MgZn5 is a metallic conductor, and has no bandgap. Cu2ZnGeS4 (orthorhombic) is a semiconductor with a bandgap of 2.1 eV. ZnSiAs2 has a wider bandgap (1.7 eV) than Sr(ZnN)2 (1.6 eV). The accepted value for the bandgap of ZnMn2O4 is 1.7 eV. E_g(ZnO) = 3.35 eV.